Task: give the experimental result for Na2SO4 (Fddd, 298.15 K).
Answer: standard entropy 149.6 J/(mol K)

Q: What standard entropy has been measured for V (Im-3m, 298.15 K)?
A: 28.9 J/(mol K).

Task: give the experimental result for TlCu3S2 (C2/m, 298 K).
Answer: standard entropy 251.8 J/(mol K)

Q: What standard entropy has been measured for MgTiO3 (R-3, 298.15 K)?
A: 74.6 J/(mol K).

Task: give the experimental result for MnTe (P63/mmc, 298 K).
Answer: standard entropy 93.7 J/(mol K)

Task: give the experimental result for SrZrO3 (Pnma, powder, orthorhombic perovskite, 298 K).
Answer: standard entropy 120 J/(mol K)

Q: What standard entropy has been measured for C4H9NO3 (P212121, powder, 298.15 K)?
A: 165.1 J/(mol K).

Task: give the experimental result for MgH2 (P42/mnm, 298.15 K).
Answer: standard entropy 31.11 J/(mol K)

Q: What standard entropy has been measured for CdS (P63mc, 298.15 K)?
A: 72.18 J/(mol K).

Q: What standard entropy has been measured for Mg3Al2Si3O12 (Ia-3d, 298.15 K)?
A: 266.4 J/(mol K).

Q: What standard entropy has been measured for BiS0.6Se0.4I (Pnma, 298 K)?
A: 153 J/(mol K).

Task: give the experimental result for Li2MoO4 (R-3, 298.15 K).
Answer: standard entropy 135.9 J/(mol K)

Task: give the experimental result for As2S3 (P21/c, 298.15 K).
Answer: standard entropy 163.6 J/(mol K)

Q: What standard entropy has been measured for Ag3Sb (Pmm2, 298.15 K)?
A: 195.9 J/(mol K).

Q: What standard entropy has been measured for Al0.995Fe0.005HO2 (Pnma, 298.15 K)?
A: 35.34 J/(mol K).

Task: give the experimental result for TiO2 (P42/mnm, rutile, 298 K).
Answer: standard entropy 50.4 J/(mol K)

Task: give the experimental result for Lu (P63/mmc, 298.15 K).
Answer: standard entropy 51 J/(mol K)

Task: give the experimental result for C5H12O4 (I-4, 298.15 K).
Answer: standard entropy 198.1 J/(mol K)

Q: What standard entropy has been measured for NaAlSi3O8 (P-1, 298.15 K)?
A: 207.3 J/(mol K).

Q: What standard entropy has been measured for Sr (Fm-3m, 298.15 K)?
A: 55 J/(mol K).

Task: give the experimental result for Ag7AsSe6 (P213, 298 K).
Answer: standard entropy 637 J/(mol K)

Task: give the experimental result for Ho (P63/mmc, 298.15 K).
Answer: standard entropy 75.3 J/(mol K)

Q: What standard entropy has been measured for InTe (I4/mcm, 298.15 K)?
A: 102 J/(mol K).

Q: What standard entropy has been measured for MnH2Cl2O (Pnma, 298 K)?
A: 174.1 J/(mol K).